Reported measurements

Q: What highest zone-centre phonon has been measured for Zn(CoO2)2 (Fd-3m, film)?
A: 717.8 cm⁻¹.